compound, source, value [1e-8 eV cm]
"GaN (P63mc, film): Band-gap narrowing coefficient K of Si-doped GaN strained on sapphire, in Eg = 3.429 eV + K n^(1/3), with n the free-electron concentration in cm-3 (about 1e17 to 1.1e19). Negative means the gap shrinks with Si doping. Band filling is excluded; room temperature; uncertainty 0.6", experimental, -3.58